Cd0.2945Hg0.7055Te is a narrow-gap material whose energy gap is around 0.22 eV. For Hg3In2Te6, Eg = 0.72 eV. Hf2Ge has an energy gap of 0 eV. It is a metal. For BaHf0.057Zr0.943S3, Eg = 1.87 eV.